| Material | Eg (eV) |
|---|---|
| LaNi9Si4 | 0 |
| LaPt3P | 0 |